With a band gap of 3.6 eV, Na2Nb4O11 is a wide-gap material. The band gap of K8Na3Tl13 is 0 eV, as it is metallic. The band gap of Na2Cr3As3 is 0 eV, as it is metallic. The band gap of Na4MgGe2Se6 (2.53 eV) is narrower than that of NaAl11O17 (6.0 eV). Na2W4O13 is known to have a band gap of around 3.1 eV.